Some typical values of the forbidden gap are 0 eV for NbS2, 0.91 eV for SnS0.3Se0.7, 1.41 eV for SnS0.4Se1.6, 1.92 eV for RbTaGeS5, 0 eV for ZrS, 2.38 eV for Ba2SnS5, 0.41 eV for PbS, 2.35 eV for Rb6Ta4S25, 0 eV for ScS and 2.0 eV for LiEuAsS3.